Band gap
- caesium triiodide: 1.79 eV
- Cs2BiAgCl6: 2.77 eV
- Cs2HgSn3Se8: 1.96 eV
- cesium magnesium iodide: 4.8 eV
- Cs2InP2S7: 3.24 eV
- Cs2Hg6S7: 1.63 eV
- CsBa2Nb3O10: 3.25 eV
- CsCuZrS3: 1.42 eV
- CsBa2SnS4Cl: 2.6 eV
- CsBi2: 0 eV